{"formula": "AgSbS2 (C2/c)", "source": "measured", "unit cell": "23.17 Å³ per atom"}
{"formula": "C17H10F2O (P-1, 93 K)", "source": "measured", "unit cell": "10.09 Å³ per atom"}
{"formula": "CsGaP3HO10 (P2/c, 295 K)", "source": "measured", "unit cell": "14.36 Å³ per atom"}
{"formula": "RbEuAsS3 (P21/c, 100 K)", "source": "measured", "unit cell": "26.42 Å³ per atom"}
{"formula": "NaLiTe (Pnma, powder)", "source": "measured", "unit cell": "a = 7.74 Å"}
{"formula": "Hf0.15Zr0.85Zn2 (Fd-3m)", "source": "measured", "unit cell": "a = 7.382 Å"}
{"formula": "GeP (C2/m)", "source": "measured", "unit cell": "a = 15.195 Å, b = 3.634 Å, c = 9.194 Å"}
{"formula": "NaC2O2N2H4I (P21/c)", "source": "measured", "unit cell": "15.17 Å³ per atom"}
{"formula": "ZrTe2 (P-3m1)", "source": "measured", "unit cell": "a = 3.945 Å, c = 6.624 Å"}
{"formula": "Ho2TeS2O13 (P-1, 100 K)", "source": "measured", "unit cell": "14.23 Å³ per atom"}
{"formula": "KCu3P3O10F4 (C2/c, 120 K)", "source": "measured", "unit cell": "12.78 Å³ per atom"}
{"formula": "Ce3Sn (Pm-3m)", "source": "measured", "unit cell": "a = 4.927 Å, 29.90 Å³ per atom"}
{"formula": "CeZn3Cu2 (P6/mmm)", "source": "measured", "unit cell": "a = 5.226 Å, c = 4.172 Å, 16.45 Å³ per atom"}
{"formula": "VC0.40N0.60 (Fm-3m)", "source": "measured", "unit cell": "a = 4.146 Å"}
{"formula": "MgSiO3 (Pnma)", "source": "measured", "unit cell": "a = 4.929 Å"}
{"formula": "Sc2PbS4 (Pnma)", "source": "measured", "unit cell": "a = 11.659 Å, b = 3.753 Å, c = 13.693 Å, 21.40 Å³ per atom"}
{"formula": "C4H5I (C2/c, 293 K)", "source": "measured", "unit cell": "13.17 Å³ per atom"}
{"formula": "C6H3O3NI2 (P-1, 120 K)", "source": "measured", "unit cell": "14.42 Å³ per atom"}
{"formula": "HfTaC2 (Fm-3m)", "source": "measured", "unit cell": "a = 4.536 Å"}
{"formula": "Cs3VCO8 (Cm, 296 K)", "source": "measured", "unit cell": "18.91 Å³ per atom"}
{"formula": "CsReF6 (R-3)", "source": "measured", "unit cell": "a = 7.853 Å, c = 8.14 Å, 18.11 Å³ per atom"}
{"formula": "Nd0.5Sr0.5CoO3 (Imma, powder, orthorhombic perovskite, 300 K)", "source": "measured", "unit cell": "a = 5.353 Å, b = 7.681 Å, c = 5.385 Å"}
{"formula": "MnCuAs (P4/nmm, film)", "source": "measured", "unit cell": "a = 3.82 Å, c = 6.318 Å"}
{"formula": "La3Ni2O7 (Cmcm, 2222 bilayer Ruddlesden-Popper polymorph, Amam setting, 295 K)", "source": "measured", "unit cell": "a = 5.405 Å, b = 5.454 Å, c = 20.517 Å"}
{"formula": "C9H8CuN4O (P21, 293 K)", "source": "measured", "unit cell": "10.63 Å³ per atom"}
{"formula": "CuGaTe2 (I-42d)", "source": "measured", "unit cell": "a = 5.994 Å, c = 11.91 Å"}
{"formula": "Th2Fe17 (R-3m, powder)", "source": "measured", "unit cell": "a = 8.573 Å, c = 12.472 Å"}
{"formula": "NdGaO3 (Pnma)", "source": "measured", "unit cell": "a = 5.495 Å, b = 7.687 Å, c = 5.418 Å, 11.44 Å³ per atom"}
{"formula": "C4H5ClN2O4 (P21/c, 294 K)", "source": "measured", "unit cell": "a = 5.276 Å, b = 8.627 Å"}
{"formula": "RbAgO (I4/mmm)", "source": "measured", "unit cell": "a = 10.025 Å, c = 5.67 Å"}
{"formula": "C5H5Cl (P21, 150 K)", "source": "measured", "unit cell": "10.33 Å³ per atom"}
{"formula": "Ho4GaSbS9 (Aea2, 293 K)", "source": "measured", "unit cell": "a = 13.427 Å, b = 13.756 Å, c = 13.954 Å, 21.48 Å³ per atom"}